Laboratory data

compound	band gap (experimental) [eV]
CuIn0.88Ga0.12Se2 (I-42d, chalcopyrite, photoluminescence, 300 K)	1.02
TlGaTe2 (I4/mcm, thermal gap from electrical transport)	0.84
GaFeO3 (R3c, film, rhombohedral, UV-vis absorption)	2.26
Mo0.5W0.5S2 (R3m, nanostructure, 1 layer, scanning tunnelling spectroscopy, 295 K)	2.2
Hf3N4 (I-43d, at an unstated temperature, by x-ray absorption and emission)	1.8
Ge2Sb2Te5 (Fm-3m, FTIR reflectance and ellipsometry)	0.53
Mg2.2Na0.01Zn0.75Sb2 (P-3m1, FTIR optical absorption edge, 295 K)	0.31
Al0.38Ga0.62As (P63mc, photoluminescence peak, 2 K)	1.81